Researchers measured GaSe (P-6m2, 298 K) and found that its standard entropy is 71.7 J/(mol K).
Researchers measured Bi8Se7 (P-3m1, powder, 298 K) and found that its standard entropy is 814.9 J/(mol K).
Researchers measured P (Cmce, 298 K) and found that its standard entropy is 22.59 J/(mol K).
When MnO (Fm-3m, 298.15 K) is measured, the standard entropy is 59.7 J/(mol K).
When Sn (I41/amd, 298.15 K) is measured, the standard entropy is 51.2 J/(mol K).
When BiSe (P-3m1, powder, 298 K) is measured, the standard entropy is 106 J/(mol K).
When Bi2Se3 (R-3m, 298 K) is measured, the standard entropy is 240 J/(mol K).
Researchers measured CaB2Si2O8 (Pnma, 298.15 K) and found that its standard entropy is 155.3 J/(mol K).
When Zr5Te4 (I4/m, 298.15 K) is measured, the standard entropy is 330 J/(mol K).
When Cs2CO3 (P21/c, 298.15 K) is measured, the standard entropy is 204.5 J/(mol K).
Researchers measured SnS2 (P-3m1, 298.15 K) and found that its standard entropy is 87.51 J/(mol K).
When ZnMn2O4 (I41/amd, 298.15 K) is measured, the standard entropy is 149.7 J/(mol K).
Researchers measured MoS2 (P63/mmc, 298.15 K) and found that its standard entropy is 62.61 J/(mol K).
Researchers measured Ag3AsSe3 (R3c, give or take 1.1, at 298 K, from electromotive force measurements) and found that its standard entropy is 311 J/(mol K).
Researchers measured CaMg3(CO3)4 (R32, 298.15 K) and found that its standard entropy is 299.6 J/(mol K).
When Na2CO3 (C2/m, 298 K) is measured, the standard entropy is 138.8 J/(mol K).
When Ag2S (P21/c, 298.15 K) is measured, the standard entropy is 140 J/(mol K).
Researchers measured FeTe2 (Pnnm, 298.15 K) and found that its standard entropy is 100.2 J/(mol K).
Researchers measured Ni (Fm-3m, 298.15 K) and found that its standard entropy is 29.9 J/(mol K).
When AlPO4 (P3121, 298.15 K) is measured, the standard entropy is 90.78 J/(mol K).
Researchers measured CaFe2O4 (Pnma, 298.15 K) and found that its standard entropy is 145.4 J/(mol K).
When AgNO2 (Imm2, 298.15 K) is measured, the standard entropy is 128.2 J/(mol K).
Researchers measured CuH4Cl2O2 (Pmna, 298 K) and found that its standard entropy is 195 J/(mol K).
Researchers measured Al2SiO5 (Pnma, 298.15 K) and found that its standard entropy is 95.44 J/(mol K).